| Material | Band gap (eV) |
|---|---|
| rubidium hydride | 4.91 |
| SiHO0.14 | 2.47 |